According to lab measurements, Cd0.8Zn0.2O (Fm-3m, film, Optical gap) has an optical gap of 2.52 eV.
According to lab measurements, Ge0.57Sn0.43O2 (P42/mnm, ellipsometry) has an optical gap of 3.98 eV.
In the laboratory, V2O5 (Pmmn, orthorhombic layered (Pmmn), transmission EELS, 300 K) shows an optical gap of 2.3 eV.
In the laboratory, Li2GeO3 (Cmc21) shows an optical gap of 6.0 eV.
According to lab measurements, Sr2Sb2Se3O2 (P21/c, at an unstated temperature, by diffuse reflectance, on a powder) has an optical gap of 1.72 eV.
In the laboratory, Cu1.9Co0.1O (Pn-3m, film) shows an optical gap of 2.18 eV.
In the laboratory, KInSe2 (C2/c, at an unstated temperature, from a Tauc plot of absorption, on a film) shows an optical gap of 2.71 eV.
According to lab measurements, Tl2Hg3Se4 (C2/c, at an unstated temperature) has an optical gap of 1.57 eV.